Table 3. Band-gap energy of some solids
Material	$E_g$ (eV)
Co2B	0
KSr4B3O9	3.91
LaPtBN	0
B (β-rhombohedral)	1.56
Ru7B3	0
BaB2O4	6.2
B4Rh4Sm	0
OsB2	0
B2LaRh3	0
YB2C2	0